ErNi0.96Sb is a narrow-gap material whose band gap is 0.1 eV.

For Zr5Sb3, the band gap is zero.

USb2 has a band gap of 0 eV. It is a metal.

SbTaO4 is characterized by a band gap of 3.7 eV.

How wide is the band gap in PbSb2S4? It's 1.13 eV.

It takes 0.27 eV to lift an electron across the band gap of Sr(ZnSb)2.

The band gap of V3Sb2 is 0 eV, as it is metallic.

EuZn2Sb2's band gap is 0.45 eV.

The conduction band of CdSb lies 0.45 eV above its valence band.

The band gap of InSb is 0.17 eV.